{"formula": "CoSi2Tm (Cmcm, of the Tm moments, by magnetic measurements, for Tm)", "source": "lab-measured", "magnetic order": "antiferromagnetic"}
{"formula": "Co(AsO3)2 (P-31m, with k = (0, 0, 1/2), by neutron diffraction, on a powder, at low temperature)", "source": "lab-measured", "magnetic order": "antiferromagnetic"}
{"formula": "CeFeGe3 (I4mm)", "source": "lab-measured", "magnetic order": "none"}
{"formula": "Al4CeCo (Pmma, of the Ce moments, by neutron diffraction, at low temperature, for Ce)", "source": "lab-measured", "magnetic order": "antiferromagnetic"}
{"formula": "CeNi9Si4 (I4/mcm, down to 1.8 K, from the heat capacity, on a polycrystal)", "source": "lab-measured", "magnetic order": "none"}
{"formula": "Ga12PdSm2 (P4/nbm, by magnetic measurements, on a single crystal, at low temperature)", "source": "lab-measured", "magnetic order": "antiferromagnetic"}
{"formula": "Fe(NCS)2 (C2/m, at 10 K, by neutron diffraction, on a powder)", "source": "lab-measured", "magnetic order": "antiferromagnetic"}
{"formula": "CuO (C2/c, monoclinic tenorite)", "source": "lab-measured", "magnetic order": "antiferromagnetic"}
{"formula": "Ce2Te5 (Cmcm, with moments on only one of two Ce sites, down to 0.05 K, by neutron diffraction, on a powder)", "source": "lab-measured", "magnetic order": "ferromagnetic"}
{"formula": "Ba3Ta2NiO9 (P-3m1, in a 120° pattern, at low temperature)", "source": "lab-measured", "magnetic order": "antiferromagnetic"}
{"formula": "TbZn2 (Imma, doubling the 7.6 Å axis, by neutron diffraction, at low temperature)", "source": "lab-measured", "magnetic order": "antiferromagnetic"}
{"formula": "CsYbSe2 (P63/mmc, down to 0.4 K, by magnetisation and heat capacity, on a single crystal)", "source": "lab-measured", "magnetic order": "none"}
{"formula": "GaMo4S8 (R3m, with a cycloidal phase, at low temperature)", "source": "lab-measured", "magnetic order": "ferromagnetic"}
{"formula": "BaMn2NdO6 (P4/mmm, of the Mn moments, in an A-type pattern, at 5 K, from the magnetisation, on a polycrystal, for Mn)", "source": "lab-measured", "magnetic order": "antiferromagnetic"}
{"formula": "La3MnBi5 (P63/mcm, by magnetisation and heat capacity, on a single crystal)", "source": "lab-measured", "magnetic order": "antiferromagnetic"}
{"formula": "Mn3TeO6 (R-3, powder, trigonal corundum-related, Mg3TeO6 type, 5 K)", "source": "lab-measured", "magnetic order": "antiferromagnetic"}
{"formula": "EuInPd (Pnma, at 5 K, by magnetisation measurements)", "source": "lab-measured", "magnetic order": "antiferromagnetic"}
{"formula": "MgV2O5 (Cmcm, down to 2.5 K, by muon spin rotation)", "source": "lab-measured", "magnetic order": "none"}
{"formula": "CdVO3 (Pnma)", "source": "lab-measured", "magnetic order": "none"}
{"formula": "Sr4Fe4O11 (Cmmm, with only the Fe³⁺ sites ordered, at 4 K, by Mössbauer spectroscopy, on a powder)", "source": "lab-measured", "magnetic order": "antiferromagnetic"}
{"formula": "Ca0.76La0.24FeAs2 (P21, monoclinic 112-type)", "source": "lab-measured", "magnetic order": "antiferromagnetic"}
{"formula": "PuCl3 (P63/m, down to 2.7 K, by magnetic susceptibility)", "source": "lab-measured", "magnetic order": "antiferromagnetic"}
{"formula": "Sr2CoMoO6 (I4/m, of the Co moments, with k = (1/2, 0, 1/2), down to 10 K, by neutron powder diffraction, on a polycrystal, for Co)", "source": "lab-measured", "magnetic order": "antiferromagnetic"}
{"formula": "SrFeAsF (Cmme, powder, orthorhombic low-temperature phase, 2 K)", "source": "lab-measured", "magnetic order": "antiferromagnetic"}
{"formula": "CoHoSn (Pnma, of the Ho moments, by neutron diffraction, on a polycrystal, at low temperature, for Ho)", "source": "lab-measured", "magnetic order": "antiferromagnetic"}
{"formula": "HoNiC2 (Amm2, of the Ho moments, by neutron diffraction, on a powder, at low temperature, for Ho)", "source": "lab-measured", "magnetic order": "antiferromagnetic"}
{"formula": "Ca2FeOsO6 (P21/c)", "source": "lab-measured", "magnetic order": "ferrimagnetic"}
{"formula": "Sc6Ni16Si7 (Fm-3m, down to 5 K, from the magnetic susceptibility, on a polycrystal)", "source": "lab-measured", "magnetic order": "none"}
{"formula": "NdCrGe3 (P63/mmc, of the Cr moments, by neutron diffraction, on a powder, at low temperature, for Cr)", "source": "lab-measured", "magnetic order": "ferromagnetic"}
{"formula": "GdAgMg (P-62m, hexagonal ZrNiAl type)", "source": "lab-measured", "magnetic order": "ferromagnetic"}
{"formula": "Sc2MnS4 (Fd-3m, helical, k = (0.75, 0.75, 0), at 1.38 K, by neutron diffraction, on a single crystal)", "source": "lab-measured", "magnetic order": "antiferromagnetic"}
{"formula": "CrF3 (R-3c, in a G-type pattern, by neutron diffraction)", "source": "lab-measured", "magnetic order": "antiferromagnetic"}